SrNb₂O₆ is characterized by a band gap of 4.18 eV.

The band gap of Nb₃B₄ is 0 eV, as it is metallic.

The conduction band of SrNbO₂N lies 1.8 eV above its valence band.

Nb₃S₄ is a metal, with no band gap.

Nb₃Se₅Cl₇ has a 1.49 eV band gap.

The band gap of CuNbO₃ (monoclinic) is 2.0 eV.